Table 5. Band gap of some solids
Material	$E_g$ (eV)
Cs2PtCl6	2.16
UPt4Au	0
NbPtGe	0
LaPt2B2C	0
V3Pt	0
SrPt3P	0